Experimental results

CeTe (Fm-3m) | measured | bulk modulus 58 GPa